TiAs is a metallic conductor, and has no energy gap. MgSiAs2's energy gap is 1.83 eV. The accepted value for the energy gap of Pb14As6S23 is 1.38 eV. The conduction band of Ga0.5In0.5As lies about 0.72 eV above its valence band.